Trinickel tetraselenide (Ni3Se4) is a metal (E_g = 0 eV). What is the gap of Ce2Ni3Si5? It has none, as it is a metal. CsNiI3 is a semiconductor with a gap of approximately 1.47 eV. Li0.062Ni0.938O is a wide-gap material whose gap is about 3.89 eV.